Cs2NaBiCl6
Bandgap: 3.42 eV

CsHgGdSe3
Bandgap: 2.54 eV

Cs3Bi2Br4.44I4.56
Bandgap: 2.13 eV

CsTi0.5W1.5O6
Bandgap: 3.5 eV